CuTe2Br is characterized by a bandgap of 1.2 eV.

Cd2Hg2Br2S2 is a semiconductor with a bandgap of 2.41 eV.

With a bandgap of around 2.43 eV, Hg3AsS4Br is a semiconductor.

The bandgap of Cs2Au2Br6 (1.6 eV) is narrower than that of CuAlBr3Cl (4.39 eV).

How wide is the bandgap in Hg3AsSe4Br? It's around 2.1 eV.

CuTeBr exhibits a bandgap of around 1.4 eV.

What is the bandgap of Cs2SnCl4.25Br1.75? It is 3.77 eV.

The bandgap is 2.86 eV in CsPbBr0.3Cl2.7, against 2.0 eV in Pb7S2Br10.